Table 6. Band-gap energy of some solids
Material	$E_g$ (eV)
BiOBr0.625I0.375	1.84
Tl6SI4	2.04